Gd3Ga5O12 has a band gap of 5.7 eV. Gd2Ti2S2O5 is known to have a band gap of 1.88 eV.